compound & method & unit cell \\
\hline
Li4MnSbO6 (C2/c, 298 K) & experiment & a = 5.096 Å, b = 8.827 Å, c = 9.854 Å \\
NaSi (C2/c, powder) & experiment & a = 12.173 Å, b = 6.568 Å, c = 11.144 Å \\
KNaZrSi3H4O11 (Pna21) & experiment & a = 12.94 Å, b = 6.735 Å, c = 11.836 Å, 12.28 Å³ per atom \\
H8C6O3 (P21/c, 100 K) & experiment & 8.67 Å³ per atom \\
Bi2Se3 (R-3m) & experiment & a = 4.143 Å, c = 28.636 Å, 28.38 Å³ per atom \\
NaCuO2 (C2/m, powder) & experiment & a = 6.351 Å, b = 2.747 Å, c = 6.103 Å \\
Mo5H12C4N2O16 (C2/c, 293 K) & experiment & 10.93 Å³ per atom \\
NaGaSi2O6 (C2/c, 190 K) & experiment & 10.41 Å³ per atom \\
Er (P63/mmc, 293 K) & experiment & a = 3.559 Å, c = 5.585 Å \\
Sr2PrO4 (Pbam) & experiment & a = 6.124 Å, b = 10.281 Å, c = 3.59 Å, 16.14 Å³ per atom \\
Zr6CoSb2 (P-62m, polycrystal) & experiment & a = 7.752 Å, c = 3.658 Å \\
AgBH8C4N8F4 (P-1) & experiment & 11.02 Å³ per atom \\
ScAlGe (Cmcm) & experiment & a = 3.934 Å, b = 9.928 Å, c = 5.519 Å \\
La3Ni2O7 (Cmcm, 2222 bilayer Ruddlesden-Popper polymorph, Amam setting, 295 K) & experiment & a = 5.405 Å, b = 5.454 Å, c = 20.517 Å \\
VSiP2O9 (P4/ncc) & experiment & a = 8.747 Å, c = 8.167 Å, 12.02 Å³ per atom \\
Fe1.012Si1.764Al0.236 (P4/mmm) & experiment & a = 2.717 Å, c = 5.213 Å \\
GeS0.63Se0.37 (Pnma) & experiment & b = 3.72 Å \\
RePt3 (Fm-3m) & experiment & a = 3.905 Å \\
C6HON2S4 (Fdd2, 296 K) & experiment & a = 27.876 Å, b = 31.252 Å, c = 4 Å, 15.56 Å³ per atom \\
ScPdSn (P-62c) & experiment & c = 7.102 Å \\
C4H5NO3 (P1, 293 K) & experiment & 9.63 Å³ per atom \\
Sr5Si3 (I4/mcm, 298 K) & experiment & a = 8.089 Å, c = 15.733 Å, 32.17 Å³ per atom \\
BaCu2SnSe4 (Ama2, 296 K) & experiment & a = 11.101 Å \\
LaMnAsO (P4/nmm) & experiment & a = 4.124 Å, c = 9.03 Å \\
CaTiSiO5 (C2/c) & experiment & 11.45 Å³ per atom \\
Mg0.98Ni1.02SiO4 (Pnma, 295 K) & experiment & c = 4.739 Å \\
CuAl2O4 (Fd-3m, powder) & experiment & a = 8.08 Å \\
Li2TeO3 (C2/m) & experiment & 27.53 Å³ per atom \\
AgMgF3 (Pm-3m, powder) & experiment & a = 3.918 Å \\
Ta2Ni3Ga (P63/mmc) & experiment & c = 7.899 Å \\
Eu2Mo3O12 (C2/c, 300 K) & experiment & 13.86 Å³ per atom \\
Cr2SiO4 (Fddd) & experiment & a = 5.7 Å, b = 9.585 Å, c = 11.165 Å, 10.89 Å³ per atom \\